Experiment gives BeAlSiO4(OH) (P21/c, euclase, monoclinic, P21/a setting, 300 K) a unit cell of c = 4.63 Å. Experiment gives EuRh3Ge7 (R-3c) a unit cell of a = 7.89 Å, c = 20.72 Å. Experiment gives SnF4 (I4/mmm, powder) a unit cell of a = 4.04 Å. Experiments find that Eu2CdAs2 (Cmc21, 150 K) has a unit cell of a = 4.44 Å, b = 16.85 Å, c = 7.5 Å, 28.1 Å³ per atom. Experiment gives CuH2SO5 (P-1, 100 K) a unit cell of 9.7 Å³ per atom. Experiments find that LuMnO3 (P63cm, 293 K) has a unit cell of a = 6.04 Å, c = 11.36 Å, 12.0 Å³ per atom. Experiments find that BaMnGaF7 (C2/c) has a unit cell of c = 14.69 Å. Experiments find that H7PdC5SN3Cl2O (P212121, 294 K) has a unit cell of a = 4.35 Å, b = 13.58 Å, c = 16.41 Å, 12.1 Å³ per atom. Experiments find that H9PdC3SClO (P21/c, 100 K) has a unit cell of 10.7 Å³ per atom. Experiment gives In4Ag9 (P-43m) a unit cell of a = 9.92 Å, 18.8 Å³ per atom. Experiments find that Mn0.97Fe0.03CoGe (Pnma, 295 K) has a unit cell of a = 5.91 Å, b = 3.82 Å, c = 7.04 Å. Experiments find that Li2In2GeSe6 (Cc, 296 K) has a unit cell of 25.7 Å³ per atom.